| Crystal | Eg (eV) |
|---|---|
| LaRu4P12 | 0 |
| TiSiRu2 | 0.24 |
| Al2Ru | 0.3 |
| B4Ru4Sc | 0 |
| NbRuSi | 0 |
| ruthenium diantimonide (RuSb2) | 0.3 |
| CeRuSiH | 0 |
| Cr3Ru | 0 |
| RuS1.95 | 1.36 |
| Ru2UZn20 | 0 |